| Material | Eg (eV) |
|---|---|
| MgSiAs2 | 1.83 |
| Mg2Ge | 0.54 |